## HfC (Fm-3m, polycrystal): Pressure derivative of the isotropic shear modulus, dG/dP, of polycrystalline HfC under compression, from ultrasonic sound velocities (positive means it stiffens; G = 215.8 GPa at zero pressure)
Lab-measured results
value: 1.74 GPa/GPa